For RbMoO3(IO3), the forbidden gap is about 3.1 eV. What is the forbidden gap of HoNiSb? It is around 0.15 eV. The valence and conduction bands of Ho3GaS6 are separated by about 3.03 eV. Ho2Al3Si2 is a metallic conductor, and has no forbidden gap. What is the forbidden gap of Cu3HoS3? It is 1.65 eV. Eg(HoNbO4) = 4.93 eV. Ho has no forbidden gap: it is a metal. Another example is Ho4O4Se3, with a forbidden gap of 1.34 eV. Hg3Te2Cl2 is a semiconductor. Its forbidden gap is 2.63 eV. HgIn2Se4 is a semiconductor. Its forbidden gap is 1.45 eV.